Values from experiment

## GaF3 (R-3c, 293 K)
Experimental results
unit cell: a = 5.01 Å, c = 12.99 Å, 11.8 Å³ per atom

## Li3AlP2 (Cmce, powder, orthorhombic, layered, 300 K)
Experimental results
unit cell: a = 11.51 Å, b = 11.76 Å, c = 5.82 Å

## Nd2SeO2 (P-3m1)
Experimental results
unit cell: a = 3.98 Å, c = 6.99 Å, 19.1 Å³ per atom

## CsGaSe2 (C2/c, 123 K)
Experimental results
unit cell: a = 7.65 Å, b = 12.53 Å, c = 6.16 Å

## CrTe2 (P-3m1, film, 7 layers)
Experimental results
unit cell: a = 3.81 Å

## CrHg3Pb2O8 (P21/c, 293 K)
Experimental results
unit cell: 16.9 Å³ per atom

## C8H4BrNO (P21/c, 298 K)
Experimental results
unit cell: 11.5 Å³ per atom

## Te6Br2O11 (Cmcm)
Experimental results
unit cell: a = 11.82 Å, b = 6.88 Å, c = 15.82 Å, 16.9 Å³ per atom